HgO is a semiconductor with a gap of 2.2 eV.

Nb0.78Ta0.22CuO3 is known to have a gap of approximately 1.97 eV.

Another example is AgBiO3, with a gap of about 0.87 eV.

How wide is the gap in FeNb2O6? It's 2.08 eV.